Y2FeC4
Band gap: 0 eV

YAl2Si2
Band gap: 0 eV

Y2Ir2O7
Band gap: 0.4 eV

YFe4P12
Band gap: 0 eV